CePt has a bandgap of 0 eV. It is a metal.

PtNb is a metal, with no bandgap.

NbPtGe is a metallic conductor, and has no bandgap.

K₂PtI₆ possesses a bandgap of around 1.36 eV.

Eg(Ce₃Pt₃Sb₄) = 0.08 eV.

PuPt₃ is a metal, with no bandgap.